Values from experiment

Measurements on Na4FeO3 (Cc) yield a unit cell of a = 10.967 Å, b = 5.82 Å, c = 8.224 Å.
Measurements on YFeO3 (Pnma) yield a unit cell of a = 5.588 Å, b = 7.595 Å, c = 5.274 Å, 11.19 Å³ per atom.
By experiment, one obtains for CsZn4P3 (P4/mmm, 200 K) a unit cell of a = 4.085 Å, c = 10.333 Å, 21.56 Å³ per atom.
Measurements on ThMn2 (P63/mmc) yield a unit cell of a = 5.48 Å, c = 8.95 Å.
By experiment, one obtains for Zn2AsHO5 (P-1) a unit cell of a = 5.657 Å.
By experiment, one obtains for ZnTeCH5N (Pbca) a unit cell of a = 7.179 Å, b = 6.946 Å, c = 18.913 Å.
Measurements on Ba0.6Eu0.4ZrO3 (Imma, 300 K) yield a unit cell of a = 5.891 Å, b = 8.315 Å, c = 5.909 Å.
Measurements on SbH7C5N2Cl4 (P21/c, 200 K) yield a unit cell of 14.32 Å³ per atom.
Measurements on Na2CuH6C2O9 (P21/c, 293 K) yield a unit cell of 10.18 Å³ per atom.
By experiment, one obtains for Ce3Ni2B2N3 (I4/mmm, powder, 295 K) a unit cell of a = 3.57 Å, c = 20.25 Å.
Measurements on H4WNCl6 (C2/c) yield a unit cell of 17.64 Å³ per atom.
By experiment, one obtains for Ti1.053Al1.938Si0.009 (I41/amd) a unit cell of a = 3.974 Å, c = 24.317 Å.